Table 9. Band gap of some solids
Material	$E_g$ (eV)
GeS0.63Se0.37	1.42
FeGeU	0